Cd0.9Zn0.1Te
Bandgap: 1.57 eV

zinc cyanamide (ZnCN₂)
Bandgap: 4.32 eV

ZnFe₄CoO₈
Bandgap: 1.31 eV

Cu₂ZnGeS₄ (orthorhombic)
Bandgap: 2.1 eV

IrZn₂
Bandgap: 0 eV

Zn0.12Mn0.88Ga2Se4
Bandgap: 2.65 eV

BaZnGeSe₄
Bandgap: 2.46 eV

Cu2ZnSn0.5Si0.5S4
Bandgap: 1.7 eV

MgZn₂
Bandgap: 0 eV

LaZn₃P₃
Bandgap: 0.4 eV